The bandgap of UCu2Ge2 is 0 eV, as it is metallic. The accepted value for the bandgap of germanium telluride is around 0.7 eV. What is the bandgap of LaNi2Ge2? It has none, as it is a metal. Consider Eu2ZnGe2S6O, which has a bandgap of around 2.35 eV. The conduction band of copper germanium selenide lies 0.78 eV above its valence band. For Li0.5Zn0.5Ge1.5Ga0.5N3, the bandgap is 3.27 eV.